Consider CeErS₃, which has an energy gap of around 1.3 eV. The energy gap of Cu2CdGeS2.4Se1.6 is approximately 1.75 eV. Going from As₄S₄ to La₃Ge₂S₈I, the energy gap rises from 2.5 eV to 3.1 eV.